The accepted value for the band gap of ruthenium monosilicide (RuSi) is approximately 0.26 eV.

CeIrSi3 has a band gap of 0 eV. It is a metal.

CeCoSi is a metal, with no band gap.

W3Si is a metal, with no band gap.